{"formula": "RbCoF3 (Pm-3m)", "source": "measured", "electronic permittivity": 2.18}
{"formula": "SrTiO3 (Pm-3m, powder)", "source": "measured", "electronic permittivity": 5.8}
{"formula": "BaO (Fm-3m)", "source": "measured", "electronic permittivity": 3.83}
{"formula": "Si(Bi3O5)4 (I23)", "source": "measured", "electronic permittivity": 5.7}
{"formula": "Al0.15Ga0.85N (P63mc, in the basal plane)", "source": "measured", "electronic permittivity": 4.98}
{"formula": "TbMnO3 (Pnma, orthorhombic perovskite, along b)", "source": "measured", "electronic permittivity": 5.5}
{"formula": "Te (P3121, in the basal plane)", "source": "measured", "electronic permittivity": 23}
{"formula": "GaN (P63mc, film, wurtzite, in the basal plane, 300 K)", "source": "measured", "electronic permittivity": 5.15}